{"formula": "Al2(FeSi)3 (P-1, polycrystal, 98% dense)", "source": "measured", "Young's modulus [GPa]": 249}
{"formula": "Al5Ni4Pt (Pm-3m)", "source": "measured", "Young's modulus [GPa]": 184}